Some typical values of the band gap are 3.2 eV for ScV0.6P0.4O4, 0.65 eV for PdP2, 3.92 eV for KSrPS4 and 0 eV for LaORuP.